Table 2. Bandgap of some solids
Material	E_g (eV)
GePt	0
AlPt	0
Li2Pt3B	0
ThPt2B2C	0
AlPtU	0
NbPtGe	0
PtTi3	0
PtAs2	0.5
Pt2Y3	0
YPtSb	0.16